Ni3CuN is a metallic conductor, and has no band gap.

With a band gap of 3.81 eV, Li0.95Zn0.05Ge1.95Ga0.05N3 is a wide-gap material.